Table 4. Gap of some solids
Material	E_g (eV)
CoBi	0
BaCo₂Al₉	0